compound & method & band gap [eV] \\
\hline
BiOI (P4/nmm, powder, diffuse-reflectance absorption edge) & experiment & 1.7 \\
RbBr (Fm-3m) & experiment & 7.2 \\
Mg2Sn (Fm-3m, an indirect gap, extrapolated to 0 K) & experiment & 0.35 \\
Bi2S3 (Pnma, nanostructure, orthorhombic, UV-vis diffuse reflectance) & experiment & 1.22 \\